For LaFe₄P₁₂, the band gap is zero.

Consider osmium monosilicide, which has a band gap of 0.34 eV.

AlOs is a metallic conductor, and has no band gap.

The valence and conduction bands of Ca₂Os₂O₇ are separated by about 0.24 eV.

The band gap of Be₅Os is 0 eV, as it is metallic.

Os₂Y is a metal, with no band gap.

Cadmium osmate (Cd₂Os₂O₇) is a narrow-gap material with a band gap of about 0.08 eV.

What is the band gap of osmium (Os)? It has none, as it is a metal.

CeOs₄P₁₂ exhibits a band gap of around 0.3 eV.

BaOs₄P₁₂ is a metal, with no band gap.